Take the band gap of Sr2ZnGe2O7 to be 4.31 eV. It takes 4.55 eV to lift an electron across the band gap of Bi(BO2)3. Consider Pb5(VO4)3Cl, which has a band gap of 2.99 eV. The conduction band of Ba3In2Cu2Se2O5 lies 1.32 eV above its valence band.